Laboratory data

## Ti3Au (Pm-3n, polycrystal, load 2.94 N)
Lab-measured results
Vickers hardness: 7.8 GPa

## Nb0.98Rh0.02 (Im-3m, load 9.81 N, 300 K)
Lab-measured results
Vickers hardness: 1.4 GPa

## Ag3SbS3 (R3c, load 0.49 N)
Lab-measured results
Vickers hardness: 1.1 GPa

## B4C (R-3m, polycrystal, 99% dense, load 9.8 N)
Lab-measured results
Vickers hardness: 28 GPa

## CuS (P63/mmc)
Lab-measured results
Vickers hardness: 1.3 GPa

## Sn3N4 (Fd-3m, load 1 N)
Lab-measured results
Vickers hardness: 11 GPa

## RuS2 (Pa-3, load 0.98 N)
Lab-measured results
Vickers hardness: 18 GPa

## Y3Ga5O12 (Ia-3d)
Lab-measured results
Vickers hardness: 15 GPa

## Au2Bi (Fd-3m)
Lab-measured results
Vickers hardness: 2.1 GPa

## FeB (Pnma)
Lab-measured results
Vickers hardness: 16 GPa

## Ta1.05Mn1.95 (P63/mmc, load 0.98 N)
Lab-measured results
Vickers hardness: 8.8 GPa

## TiAl(MoC)2 (P63/mmc, polycrystal)
Lab-measured results
Vickers hardness: 7.5 GPa

## CaMoO4 (I41/a, (001) face, load 0.098 N)
Lab-measured results
Vickers hardness: 3.7 GPa

## YH1.88 (Fm-3m)
Lab-measured results
Vickers hardness: 2.4 GPa

## HfGe (Pnma, polycrystal)
Lab-measured results
Vickers hardness: 5.9 GPa

## Re7B3 (P63mc, load 49.03 N)
Lab-measured results
Vickers hardness: 14 GPa